CuCd2InSe4 has a band gap of around 1.05 eV. CsHgGdSe3 is a semiconductor with a band gap of approximately 2.54 eV. The band gap of Cu6GeWSe8 (1.59 eV) is narrower than that of Al0.9In1.1Se3 (2.3 eV).